What is the bandgap of Ag₂ZrF₂(SeO₃)₂? It is approximately 3.12 eV. PtZr is a metallic conductor, and has no bandgap. For ZrNi₂Al, the bandgap is zero. Another example is BaHf0.45Zr0.55S3, with a bandgap of around 1.88 eV. The bandgap of ZrGeTe is 0 eV, as it is metallic. Zr0.2Ti0.8S3's bandgap is about 1.19 eV. Zr₅Sb₃ is a metal (E_g = 0 eV). The bandgap of Ni₅Zr is 0 eV, as it is metallic. The bandgap of Sb₂Zr₃ is 0 eV, as it is metallic. ZrIr₂ is metallic, so its bandgap is 0 eV.